Laboratory data

| compound | unit cell, measured |
|---|---|
| KMoP2O8 (P21/c) | 14.26 Å³ per atom |
| CIF7 (P21/c) | 15.07 Å³ per atom |
| K2IrF6 (P-3m1) | a = 5.789 Å, c = 4.651 Å, 15.00 Å³ per atom |
| Tb2TeO2 (I4/mmm) | a = 3.939 Å |
| RbH2PO4 (I-42d) | a = 7.607 Å, c = 7.299 Å |
| Cs2Ca2Be3F12 (P213) | a = 10.672 Å, 15.99 Å³ per atom |
| Sr2Ti2Bi2OF2 (I4/mmm) | a = 4.118 Å |
| C4H12N2Cl (P21/c, 100 K) | 8.97 Å³ per atom |